Bi0.6Sb1.4Te3
Band gap: 0.18 eV

Sm₄GaSbS₉
Band gap: 2.23 eV

K₃Sb (α)
Band gap: 1.1 eV

Ti₃Sb
Band gap: 0 eV

La₂CuSbS₅
Band gap: 2.06 eV

Sr(SbO₃)₂
Band gap: 5.0 eV

Ba₂Sb₂O₂S₃
Band gap: 2.78 eV

K₆Sb₁₂O₁₈(SbS₃)₂
Band gap: 2.25 eV

Nb₅Sb₄
Band gap: 0 eV

Sb₂Os
Band gap: 0.2 eV